Table 1. Band gap of some solids
Material	E_g (eV)
InPS₄	3.44
Na₂Zn₂S₃	3.6
La₅Cu₆O₄S₇	2.0
Ag₈GeS₆	1.39
CsCdAuS₂	3.06
MnSb₂S₄	1.0